The conduction band of GaInP2 lies 1.9 eV above its valence band.

Take the band gap of RbPbPSe4 to be about 2.07 eV.

Copper selenophosphate exhibits a band gap of around 1.35 eV.

GaAs0.4P0.6 exhibits a band gap of 2.1 eV.